Experimental results

BaLa(CoO3)2 (P4/mmm, polycrystal, 5 K): Saturation magnetisation per Co atom at 5 K of La/Ba layer-ordered LaBaCo2O6, which is ferromagnetic (with cluster-glass behaviour below about 140 K) by measurement -> value 1.5 muB per Co